$E_g$(NaNbO3) = 3.4 eV. The bandgap of NaIn0.9Fe0.1O2 is about 2.8 eV. NaTaO3 is characterized by a bandgap of around 4.0 eV. For ZnCN2, the bandgap is 4.32 eV. Ba3N is a metal ($E_g$ = 0 eV). With a bandgap of 2.01 eV, Ca5As2(NH)2 is a semiconductor. What is the bandgap of Li3N? It is approximately 2.2 eV. The bandgap of CuN3 is 4.17 eV. For NbN0.8, the bandgap is zero. Consider Li0.95Zn0.05Ge1.95Ga0.05N3, which has a bandgap of about 3.81 eV.